| Compound | $E_g$ (eV) |
|---|---|
| copper germanium selenide (Cu2GeSe3) | 0.78 |
| titanium diselenide (TiSe2) | 0.08 |